Experimental results

Yb2O3 (Ia-3) | measured | melting point 2707 K
RbCl (Fm-3m) | measured | melting point 988.1 K
Sr2NbAlO6 (Fm-3m) | measured | melting point 2012 K
InF3 (R-3c) | measured | melting point 1445 K